| Crystal | E_g (eV) |
|---|---|
| YbVO4 | 3.79 |
| LiMgP0.83V0.17O4 | 3.9 |
| Ag2O | 1.2 |
| FeAgO2 | 1.82 |
| BeO | 10.6 |
| ZnTiO3 | 3.1 |
| Sr2Ni0.4Zn0.6TeO6 | 3.86 |
| Nb2SnO6 | 2.3 |
| Gd2O3 | 5.3 |
| Ca2P2O7 | 8.3 |